Values from experiment

LaOFeP (P4/nmm, ceramic, tetragonal ZrCuSiAs type, calorimetric) by measurement -> Debye temperature 340 K
Dy (P63/mmc) by measurement -> Debye temperature 183 K
La2Ni7 (P63/mmc, hexagonal Ce2Ni7 type, calorimetric) by measurement -> Debye temperature 280 K
YNi2B2C (I4/mmm, calorimetric) by measurement -> Debye temperature 537 K
Nb3Sb (Pm-3n, by calorimetry) by measurement -> Debye temperature 345 K
Mo4Re2Te8 (R-3, ceramic, trigonal Chevrel phase, calorimetric) by measurement -> Debye temperature 166 K
IrGe4 (P3121, calorimetric) by measurement -> Debye temperature 362 K
Mn2Sb0.95Ge0.05 (P4/nmm, calorimetric) by measurement -> Debye temperature 252 K
Bi2Te3 (R-3m, elastic) by measurement -> Debye temperature 165 K
CuBr (F-43m, calorimetric) by measurement -> Debye temperature 161 K
Mg (P63/mmc, elastic) by measurement -> Debye temperature 388 K
NbNi2Ga (Fm-3m, calorimetric) by measurement -> Debye temperature 240 K